Table 2. Band gap of some solids
Material	E_g (eV)
UNiGa	0
USi3	0
U3Bi4Ni3	0.1
InRh2U2	0